The valence and conduction bands of Cu2I2Se6 are separated by 1.95 eV.

E_g(Pb2P2Se6) = 1.88 eV.

Sr1.31Pb0.69GeSe4 is known to have a band gap of 1.65 eV.

GaTe0.65Se0.35 is a semiconductor with a band gap of about 1.8 eV.

The band gap is 1.32 eV in Dy4O4Se3, against 0.94 eV in AgInSnSe4.